compound	unit cell (experimental)
CaF2 (Fm-3m)	a = 5.463 Å, 13.59 Å³ per atom
Er2Be2SiO7 (P-421m, powder, 295 K)	c = 4.741 Å
DyTiSi (P4/nmm, powder)	a = 4.025 Å
Ba3NiSb2O9 (Fm-3m, powder, 3C cubic perovskite)	a = 8.155 Å
LiScS2 (R-3m, powder)	a = 3.687 Å
BaAuMg (Pnma)	a = 8.013 Å
LiMgSnAu (F-43m)	a = 6.465 Å, 16.89 Å³ per atom
C9H6F3NOS (P21, 293 K)	11.78 Å³ per atom
BaLaFeCuO5.49 (P4/mmm)	a = 3.92 Å, c = 7.865 Å
Ba3TmRu2O9 (P63/mmc)	a = 5.869 Å, c = 14.454 Å, 14.37 Å³ per atom
BaZnBO3F (P-6)	a = 5.066 Å, c = 4.28 Å, 13.59 Å³ per atom
Ba2SnO4 (I4/mmm, powder)	a = 4.143 Å
Ti0.82Cr0.18C0.953 (Fm-3m)	a = 4.287 Å
Mn3O4 (I41/amd)	a = 5.763 Å, c = 9.456 Å, 11.22 Å³ per atom
CsLaP4O12 (P21, 293 K)	16.23 Å³ per atom
SrCo2As2O8 (P-1)	12.70 Å³ per atom
Nb3Al (Pm-3n, powder)	a = 5.19 Å
NaVH2O2F4 (Pna21, 100 K)	a = 9.96 Å, b = 9.442 Å, c = 4.819 Å, 11.33 Å³ per atom
Cu (Fm-3m)	a = 3.615 Å, 11.81 Å³ per atom
ZnC2O7N4H9Cl (P21/m, 291 K)	11.11 Å³ per atom
C5H6N (Cc, 100 K)	8.86 Å³ per atom
C8H13IN2O3 (P21/c, 296 K)	10.72 Å³ per atom
HfV6Sn6 (P6/mmm, 295 K)	a = 5.457 Å, c = 9.168 Å
ZrB2 (P6/mmm, ceramic, AlB2-type hexagonal)	c = 3.532 Å